Take the bandgap of La3SnGa5O14 to be 4.6 eV. The bandgap in La3GaS5O amounts to 2.3 eV. For Gd2MoO6, the bandgap is 3.28 eV. The bandgap of BaZr0.9999Bi0.0001O3 is around 4.9 eV. MgTi2(PO5)2 possesses a bandgap of 3.37 eV. Another example is Ba5Ta4O15, with a bandgap of 3.9 eV. For CsHf0.5W1.5O6, E_g = 3.5 eV. What is the bandgap of Bi2Pd(SeO3)4? It is 2.06 eV. The bandgap of Ca2NiOsO6 is 0.33 eV. What is the bandgap of Li4WO5? It is 4.0 eV.